The valence and conduction bands of magnesium cobalt hydride are separated by approximately 2.0 eV. How wide is the bandgap in Mg2Ge0.4Si0.6? It's 0.75 eV. TlMg is a metal ($E_g$ = 0 eV). What is the bandgap of LuAu? It has none, as it is a metal.